What is the forbidden gap of Ag3SbS3? It is approximately 1.8 eV.

Cu2GeS1.2Se1.8 possesses a forbidden gap of 1.26 eV.